Band gap
- C (diamond): 5.47 eV
- Cd0.5Ca0.5O: 2.83 eV
- ScCuCa0.03O2: 3.9 eV
- Ca₃Ge₁₃Rh₄: 0 eV
- CaAu₅: 0 eV
- CaZn₂N₂: 1.9 eV
- CaGaSi: 0 eV
- Ca₂V₂O₇: 2.67 eV
- Sr₂CaMoO₆: 2.7 eV
- Ca₂CdP₂: 1.98 eV